CuIn5S8 is a semiconductor whose gap is 1.3 eV. Take the gap of ScCuS2 to be 2.05 eV. For CuIn3Se5, the gap is around 1.21 eV. Cu2ZnSn0.5Ge0.5S4 is a semiconductor with a gap of around 1.94 eV. Calcium copper oxychloride is a semiconductor with a gap of 2.04 eV. For Sr2ZnCu2(SO)2, the gap is 2.7 eV.